Table 3. Bandgap of some solids
Material	E_g (eV)
FeAsSe	0.6
copper cadmium germanium selenide	1.2
CsAgSe4	1.63
CsCdCeSe3	2.4
Cs2Ga2Se5	2.08
Cs2CdSn3Se8	2.16